[lab-measured] IrO2 (P42/mnm, film, 10 K): Size of the orbital moment on Ir in rutile Ir0.43Cr0.57O2 (57% of Ir replaced by Cr), at 10 K in a 5 T field: value = 0.01 muB per Ir atom